Band gap
- Ir3La: 0 eV
- CeIrAl4Si2: 0 eV
- Ir3Si5Y2: 0 eV
- UIr3B2: 0 eV
- iridium(IV) sulfide: 0.9 eV
- Mo7Ir3: 0 eV